Band-gap energy
- CsPb2Cl5: 4.27 eV
- Cs2LiYCl6: 7.5 eV
- Hg3Te2Cl2: 2.63 eV
- Hg2Cl2: 3.5 eV